Another example is Sr₂GaSbO₆, with a band gap of 3.83 eV. ErMnO₃ is a semiconductor. Its band gap is 1.6 eV.